compound	value (experimental) [1]
PbF2 (Pnma): Static dielectric constant of PbF2 in the cubic fluorite structure instead of Pnma (approximate; the fluorite phase's own value, not a difference between the phases)	30
Te2Pd (P-3m1, polycrystal, 295 K): Fractional coordinate z of Te at (1/3, 2/3, z), with the metal at the origin, in PdTe2 with 25% of the Pd replaced by Au, at ambient pressure and room temperature	0.2784
Hf (P63/mmc, 295 K): Axial ratio c/a of hcp Hf compressed to about 55 GPa at room temperature, up from about 1.58 at ambient pressure	1.625
PbCl2 (Pnma, powder, cotunnite, 300 K): K0', third-order Birch-Murnaghan	4.8
SiO2 (P3121): Ambient-pressure mode Grueneisen parameter, -dln(frequency)/dln(volume), of the 206 cm-1 A1 Raman mode of alpha-quartz under hydrostatic compression at room temperature; positive means the mode stiffens on compression	5.04
Mg2Sn (Fm-3m): Mode Grüneisen parameter (-dln ω/dln V) of the Raman-active zone-centre F2g phonon of Mg2Sn under hydrostatic pressure; upper end of the quoted experimental range 0.9-1.34; positive means the mode stiffens on compression	1.34
CaFeAsF (Cmme, powder, orthorhombic, 40 K): B0', third-order Birch-Murnaghan	5.9
LaS (Fm-3m, powder): Relative volume V/V0 of rock-salt LaS compressed to 27-28 GPa, just before its transition to the CsCl-type structure (V0 is the ambient-pressure volume)	0.82
FeGe (P6/mmm, hexagonal kagome parent cell): B0' from third-order Birch-Murnaghan fit	4.7
MgTi2O5 (Cmcm): Ratio of the linear compression of the 9.8 A axis (b in Cmcm) to that of the 3.7 A axis (a in Cmcm) in a cation-disordered crystal under hydrostatic pressure up to 7.51 GPa; above 1 means the 9.8 A axis is softer	1.63
N2 (Pa-3): Approximate mode Grüneisen parameter, -dln(frequency)/dln(volume), of the infrared-active lattice mode of solid α-N2 near 50 cm-1 (positive: the frequency rises on compression); a rough experimental estimate, given as about 3	3
LiNbO3 (R3c): Distribution coefficient of scandium (concentration in the crystal over that in the melt) in Czochralski growth of LiNbO3 from congruent melts with 1 to 3 mol% Sc; above 1, so Sc is enriched in the crystal	1.3